Band gap
- SrCaTa2(NO2)2: 2.35 eV
- copper tantalum nitride (CuTaN2): 1.5 eV
- Sr4Ta2O9: 4.81 eV
- Ti75Ta25: 0 eV
- tantalum diboride (TaB2): 0 eV
- TaON (P21/c): 2.4 eV
- LiNb0.11Ta0.89O3: 4.01 eV
- Tl3TaS4: 2.6 eV
- Ba3Ta2Se9: 1.6 eV
- RbTaN2: 2.5 eV